B6P ($E_g$ = 3.3 eV) is a wide-gap material. MgB7 is known to have a band gap of 1.9 eV. BP has a 2.0 eV band gap. What is the band gap of W5SiB2? It has none, as it is a metal. B4Ir4Tm is a metal, with no band gap. The band gap of TaB is 0 eV, as it is metallic. YB4 has no band gap: it is a metal. The band gap in CuB2O4 amounts to about 4.0 eV. The band gap of ThOs3B2 is 0 eV, as it is metallic. For B4C, the band gap is 2.09 eV.